E_g(Ba2Ca(BO2)6) = 6.97 eV.

AgIO4 has a band gap of 1.69 eV.